PtBiTe
Bandgap: 0 eV

Bi₂TeSe₂
Bandgap: 0.25 eV

tritellurium dichloride
Bandgap: 1.52 eV

CuTeCl
Bandgap: 1.4 eV

KMnCuTe₂
Bandgap: 0.95 eV

lanthanum orthotellurate (La₂TeO₆)
Bandgap: 4.3 eV